Take the band gap of CuWO4 to be 2.3 eV. BaSrZnWO6's band gap is 3.5 eV. Li4WO5 is a wide-gap material with a band gap of 4.0 eV. What is the band gap of BiYWO6? It is 2.71 eV. OsW2 is metallic, so its band gap is 0 eV. Ti0.995V0.005O2 possesses a band gap of 3.21 eV. E_g(VS4) = 1.0 eV. V3Sb is a metal, with no band gap. Take the band gap of PrVO4 to be 3.06 eV. Another example is V4O7, with a band gap of 0.15 eV.